Bandgap
- Na3Cu4S4: 0 eV
- Cu0.645Ga0.615Ge0.38S2: 2.28 eV